Laboratory data

## NbN (P63/mmc, polycrystal, 99.5% dense, 295 K): Pressure derivative dB/dP of the adiabatic bulk modulus of hexagonal epsilon-NbN at zero pressure, fitted to data up to about 12 GPa (positive: stiffens under compression from B = 373.3 GPa)
Measured results
value: 3.81 GPa/GPa

## Co (P63/mmc, 300 K): Pressure derivative dC13/dP of the elastic constant C13 of hcp Co, linear fit from 0 to 39 GPa of hydrostatic pressure (positive: stiffens under compression)
Measured results
value: 4.2 GPa/GPa